| Compound | Bandgap (eV) |
|---|---|
| RuTe2 | 0.25 |
| RuBe2 | 0 |
| RuP4 | 0.38 |
| Pr2Ru2O7 | 0.25 |
| CeRu2Si2 | 0 |
| RuS1.95 | 1.36 |
| Mo3Ru | 0 |
| PuRu2 | 0 |
| RuSi0.5Ge0.5 | 0.2 |
| Li2RuO3 | 0.11 |